Table 5. Band gap of some solids
Material	E_g (eV)
HfB₂	0
HfSe₃	1.02
HfB	0
Li₂HfTeO₆	3.98